Bandgap
- NaInS0.5Se1.5: 2.48 eV
- NaSn2As2: 0 eV
- NaSbS2: 1.73 eV
- Na2SnO3: 4.2 eV
- NaCl: 8.7 eV
- Cs2NaBiCl6: 3.42 eV